With an energy gap of 5.47 eV, Li2MgGeO4 is an insulator. What is the energy gap of Zn(OH)F? It is about 3.6 eV.